[measured] La1.7Ca0.3Ni0.6Cu0.4O4 (I4/mmm, tetragonal K2NiF4-type, 298 K): unit cell = a = 3.8 Å, c = 12.8 Å